Experimental results

K (Im-3m, polycrystal, 273 K): Resistivity of solid K at 273 K under a hydrostatic pressure of 0.490 GPa (uniform compression, not biaxial strain), down from 6.453e-8 Ohm m at zero pressure by measurement -> value 3.133 1e-8 Ohm m